Band gap
- TbMo6Se8: 0 eV
- Cs2MgGe3Se8: 2.04 eV
- Pb0.97Sn0.03Se: 0.24 eV
- LaIrSi3: 0 eV
- CePtSi: 0 eV
- Ru2Si3 (orthorhombic): 1.08 eV